K₂Ag₂SnS₄ has a wider band gap (2.66 eV) than GeS0.15Se0.85 (1.21 eV).

Pb₂As₂S₅ has a wider band gap (1.64 eV) than NaSn0.5Fe0.5S2 (1.5 eV).

AgSbS₂ has a band gap of 1.72 eV.

It takes approximately 1.0 eV to lift an electron across the band gap of VS₄.

With a band gap of 3.15 eV, Li₂CdGeS₄ is a wide-gap material.

Another example is Tl₃NbS₄, with a band gap of 2.58 eV.

NiS₂ exhibits a band gap of approximately 0.27 eV.

Hf₃Fe(CuS₄)₂ is a narrow-gap material. Its band gap is around 0.22 eV.